[lab-measured] Ti (P63/mmc, polycrystal): unit cell = a = 2.951 Å, c = 4.683 Å
[lab-measured] FeTiO3 (R3c, powder, LiNbO3-type, hexagonal setting): unit cell = c = 13.76 Å
[lab-measured] RbB5O8 (Pbca): unit cell = a = 7.553 Å, b = 11.857 Å, c = 14.813 Å, 11.84 Å³ per atom
[lab-measured] C8SOF8 (P21/c, 100 K): unit cell = 13.30 Å³ per atom
[lab-measured] Ba2CdP2 (Cmc21, 200 K): unit cell = b = 17.015 Å
[lab-measured] SrCu2SiS4 (P3121, 296 K): unit cell = a = 6.071 Å
[lab-measured] CsAuF6 (R-3, powder): unit cell = c = 8 Å
[lab-measured] Co3BO5 (Pbam, ludwigite, charge-ordered, Pbam setting, 130 K): unit cell = a = 9.312 Å, b = 11.937 Å, c = 2.961 Å